Values from experiment

TaCl3 (Fd-3m) by measurement -> unit cell a = 19.92 Å, 41.2 Å³ per atom
NdCoGe (P4/nmm) by measurement -> unit cell a = 4.14 Å, c = 6.79 Å, 19.4 Å³ per atom
EuZnSn (Pnma) by measurement -> unit cell a = 7.89 Å, b = 4.77 Å, c = 8.08 Å
Ba3InRu2O9 (P63/mmc) by measurement -> unit cell a = 5.84 Å, c = 14.34 Å, 14.1 Å³ per atom
Sr2CeZrO6 (Pnma, powder, orthorhombic perovskite, Ce/Zr disordered on one site, Pnma setting) by measurement -> unit cell a = 5.97 Å, b = 8.39 Å, c = 5.91 Å
TlBSe3 (Cc) by measurement -> unit cell b = 12.11 Å
Cs2Hg3Ge2S8 (P-1) by measurement -> unit cell a = 6.61 Å
Tb2Ni2Zn (Immm) by measurement -> unit cell a = 4.21 Å, b = 5.37 Å, c = 8.16 Å